Table 3. Forbidden gap of some solids
Material	$E_g$ (eV)
Cs2FeAgCl6	1.55
RbZn2BO3Cl2	6.26